Silicon nitride (Si3N4) possesses a band gap of 5.05 eV.

The band gap is 3.75 eV in BaGa2SiS6, against 0.15 eV in ReSi1.75.

Tantalum disilicide (TaSi2) is a metal ($E_g$ = 0 eV).

For CeIrSi3, the band gap is zero.

How wide is the band gap in Ba2Si5N8? It's 4.43 eV.

CaIrSi3 has no band gap: it is a metal.

W3Si is a metal ($E_g$ = 0 eV).

The band gap of SrZnSiSe4 is around 1.93 eV.

The conduction band of KYbSiS4 lies around 2.34 eV above its valence band.